| Material | Eg (eV) |
|---|---|
| Mo4P3 | 0 |
| MoTe2 | 1.0 |
| PbMo6Se8 | 0 |
| Sr2MgMoO6 | 2.7 |
| SnMo6S8 | 0 |
| MoIr | 0 |